| Crystal | E_g (eV) |
|---|---|
| CoNb4Si | 0 |
| NbSe2 | 0 |